Experimental results

As measured, Li3(CuO2)2 (C2/m, powder) is found to have a unit cell of a = 9.946 Å, b = 2.778 Å, c = 7.26 Å.

CdRe2H8C2S2N4O8 (P-1, 292 K) was studied experimentally, and its unit cell equals 12.76 Å³ per atom.